composition & method & unit cell \\
\hline
Ce2Zn6Ge3 (P-62m) & experiment & a = 7.677 Å, c = 4.116 Å, 19.10 Å³ per atom \\
CaFe5O7 (Cmcm) & experiment & a = 3.052 Å, b = 10.041 Å, c = 17.966 Å, 10.59 Å³ per atom \\
C12H29CdCl6N2O2 (C2/c) & experiment & 10.98 Å³ per atom \\
C8H12CuN18O6 (P-1, 100 K) & experiment & 9.85 Å³ per atom \\
Cu0.75Pd0.25 (Fm-3m) & experiment & a = 3.694 Å \\
CaLu2S4 (Pnma) & experiment & a = 12.767 Å, b = 3.829 Å, c = 12.958 Å, 22.62 Å³ per atom \\
KPO3 (Pnma) & experiment & a = 4.54 Å, b = 5.89 Å, c = 12.8 Å, 17.11 Å³ per atom \\
Ti0.25Cr0.25Zr0.25Nb0.25C (Fm-3m, ceramic, rock salt (FCC) solid solution) & experiment & a = 4.451 Å \\
YTiO3 (Pnma, 295 K) & experiment & c = 5.331 Å \\
BaPd2P4 (I4/mmm) & experiment & a = 6.831 Å, c = 5.936 Å \\
Rb5GeP3 (Pnma) & experiment & a = 13.966 Å, b = 5.582 Å, c = 15.256 Å, 33.04 Å³ per atom \\
EuNi2P2 (I4/mmm) & experiment & a = 3.938 Å, c = 9.469 Å \\
C13H4F5N (P-1, 296 K) & experiment & 11.20 Å³ per atom \\
Nb3Rh0.50Ir0.50 (Pm-3n) & experiment & a = 5.135 Å \\
Co3B7O13F (R3c) & experiment & a = 8.531 Å, c = 21.12 Å, 9.24 Å³ per atom \\
Ni50Ti10Hf40 (Cmcm, 295 K) & experiment & a = 3.151 Å, b = 9.634 Å, c = 4.092 Å \\
C5H5O3 (P-1, 296 K) & experiment & 9.31 Å³ per atom \\
K3Cu11Te16 (Imma) & experiment & a = 19.577 Å, b = 23.642 Å, c = 6.958 Å, 26.84 Å³ per atom \\
V0.67Pt0.33Se2 (P-3m1, film, 1 layer, 8 K) & experiment & a = 3.5 Å \\
DyZn3 (Pnma) & experiment & a = 6.7 Å, b = 4.398 Å, c = 10.06 Å, 18.53 Å³ per atom \\
Na2TeO4 (Pbcn) & experiment & a = 5.798 Å, b = 12.24 Å, c = 5.214 Å, 13.22 Å³ per atom \\
Li2InAg (F-43m) & experiment & a = 6.572 Å, 17.74 Å³ per atom \\
NbN (Fm-3m, film) & experiment & a = 4.42 Å \\
La2CrO6 (C2/c, powder) & experiment & a = 14.319 Å, b = 4.401 Å, c = 8.482 Å \\
Mo5P1.07B1.93 (I4/mcm, 295 K) & experiment & a = 5.973 Å, c = 11.076 Å \\
Ba2Zn(BO3)2 (Pca21) & experiment & c = 10.128 Å \\
YbB12 (Fm-3m, 140 K) & experiment & a = 7.458 Å, 7.98 Å³ per atom \\
Na2Tm2B2TeO10 (P21/c, 293 K) & experiment & 11.82 Å³ per atom \\
Ag3SbS3 (P21/c) & experiment & 21.49 Å³ per atom \\
Nb0.4Ti0.6Se2 (P-3m1) & experiment & a = 3.507 Å, c = 6.104 Å \\
NiSbS (P213) & experiment & a = 5.881 Å, 16.95 Å³ per atom \\
CeCrGe3 (P63/mmc, powder, hexagonal perovskite, 5 K) & experiment & a = 6.112 Å, c = 5.696 Å \\